CsPbBr1.5Cl1.5 is known to have a bandgap of 2.72 eV. Take the bandgap of GdBi₂ClO₄ to be 2.34 eV. CaCl₂ has a wider bandgap (10.5 eV) than Hg₃S₂Cl₂ (2.56 eV). The conduction band of TlHgCl₃ lies 2.74 eV above its valence band. Cs₂SnI₂Cl₂ possesses a bandgap of 2.62 eV.